Some typical values of the band gap are 2.12 eV for CuY3GeS7, 1.96 eV for BaGdCuSe3, 0 eV for CuPd, 2.22 eV for Ba2ZnCu2(SeO)2, 1.5 eV for copper tantalum nitride and 0.9 eV for CuTlTe2.